Reported measurements

Q: What unit cell has been measured for TaSe3 (P21/m, 295 K)?
A: a = 9.834 Å, c = 10.421 Å.

Q: What unit cell has been measured for Na3GdC3O9 (Ama2, 293 K)?
A: a = 9.926 Å, b = 10.992 Å, c = 7.12 Å, 12.14 Å³ per atom.

Task: give the experimental result for LiCoPO4 (Pnma, 298 K).
Answer: unit cell a = 10.193 Å, b = 5.919 Å, c = 4.696 Å, 10.12 Å³ per atom

Q: What unit cell has been measured for CeMgPb (I4/mmm, powder, 295 K)?
A: a = 4.557 Å, c = 16.405 Å.

Q: What unit cell has been measured for C22H8F6Mn2O8S2 (P21/c, 133 K)?
A: a = 11.503 Å, b = 6.346 Å, c = 17.446 Å.

Q: What unit cell has been measured for Zr0.8018Sc0.1982O1.9009 (P42/nmc, nanostructure)?
A: c = 5.086 Å.

Task: give the experimental result for H8C6SBr2O2 (P-1, 100 K).
Answer: unit cell 12.26 Å³ per atom

Q: What unit cell has been measured for BaGe2 (I41/amd)?
A: a = 4.769 Å, c = 14.737 Å, 27.93 Å³ per atom.

Task: give the experimental result for NiPS3 (C2/m, powder).
Answer: unit cell a = 5.808 Å, b = 10.095 Å, c = 6.63 Å

Q: What unit cell has been measured for C7H7NO2 (Pc, 296 K)?
A: 9.04 Å³ per atom.

Task: give the experimental result for Ni1.9Pt0.1MnGa (Immm, 3M-like incommensurate premartensite PM(T1), 240 K).
Answer: unit cell a = 4.134 Å, b = 5.842 Å, c = 4.133 Å

Task: give the experimental result for Re0.52W0.48B2 (P63/mmc).
Answer: unit cell a = 2.909 Å, c = 7.61 Å

Q: What unit cell has been measured for BaGe (Cmcm)?
A: a = 5.057 Å, b = 11.942 Å, c = 4.299 Å, 32.45 Å³ per atom.

Q: What unit cell has been measured for Ba2Mn(OH)6 (P21/c, 298 K)?
A: a = 6.154 Å.

Q: What unit cell has been measured for GdSi2Au2 (I4/mmm)?
A: a = 4.243 Å, c = 10.165 Å, 18.30 Å³ per atom.

Q: What unit cell has been measured for LiErO2 (I41/amd)?
A: a = 4.429 Å, c = 10.221 Å, 12.53 Å³ per atom.

Task: give the experimental result for Cu3(PO4)2 (P-1).
Answer: unit cell a = 4.853 Å, b = 5.285 Å, c = 6.182 Å

Task: give the experimental result for Pt0.5Pd0.5 (Fm-3m, nanostructure).
Answer: unit cell a = 3.912 Å

Task: give the experimental result for Na5Tb(WO4)4 (I41/a, 300 K).
Answer: unit cell a = 11.469 Å, c = 11.379 Å

Q: What unit cell has been measured for Ge0.98V0.02Te (R3m, 295 K)?
A: a = 4.167 Å, c = 10.572 Å.

Q: What unit cell has been measured for C24H16 (P21)?
A: a = 6.157 Å, b = 7.252 Å, c = 16.757 Å.

Q: What unit cell has been measured for Al0.6Zn0.4 (Fm-3m, 295 K)?
A: a = 4.012 Å.

Q: What unit cell has been measured for KCu4S3 (P4/mmm)?
A: a = 3.899 Å.

Q: What unit cell has been measured for EuCuSF (P4/nmm)?
A: a = 3.947 Å, c = 8.643 Å.

Q: What unit cell has been measured for C14H18Cl2CrN2 (P-1, 203 K)?
A: 10.42 Å³ per atom.

Q: What unit cell has been measured for Ti0.93Si0.07N (Fm-3m, film)?
A: a = 4.229 Å.

Task: give the experimental result for CePd2Ge2 (I4/mmm, powder, ThCr2Si2-type tetragonal).
Answer: unit cell a = 4.341 Å, c = 10.042 Å

Task: give the experimental result for LiCa9MnP7O28 (R3c).
Answer: unit cell a = 10.355 Å, c = 37.133 Å, 12.49 Å³ per atom

Q: What unit cell has been measured for H4C3SN2O3 (C2/c, 293 K)?
A: 10.16 Å³ per atom.

Q: What unit cell has been measured for K2PdN2Cl2O4 (C2/m)?
A: 18.54 Å³ per atom.

Task: give the experimental result for Ca4Al6O13 (I-43m).
Answer: unit cell a = 8.86 Å

Task: give the experimental result for Ca0.5Sr0.5MoO4 (I41/a).
Answer: unit cell a = 5.328 Å, c = 11.785 Å